The energy gap is 0 eV for AuSn, 0 eV for Au₂Bi, 1.6 eV for Cs₂Au₂Br₆, 1.93 eV for KPAuSe₃, 0 eV for AuTl, 2.5 eV for RbAu(IO₃)₄, 0 eV for AuIn, 0 eV for CaLiAu, 0 eV for AuSb₂ and 0.07 eV for Ce₃Sb₄Au₃.